DyVO4 has a 3.72 eV band gap.

$E_g$(Dy4O4Se3) = 1.32 eV.

DyMn2O5 is characterized by a band gap of around 1.78 eV.

Consider CsDyZnS3, which has a band gap of around 3.84 eV.

For CuPd, the band gap is zero.

Cu2BaSnS4 is a semiconductor. Its band gap is 1.95 eV.